Pentatungsten trisilicide (W5Si3) is a metal, with no bandgap.

What is the bandgap of Mo0.91W0.09Te2? It is approximately 0.98 eV.

What is the bandgap of CsIn0.33W1.67O6? It is around 3.5 eV.

Bi2W2O9 has a 3.0 eV bandgap.

CsZr0.5W1.5O6's bandgap is about 3.5 eV.

It takes 3.21 eV to lift an electron across the bandgap of silver tungsten oxide.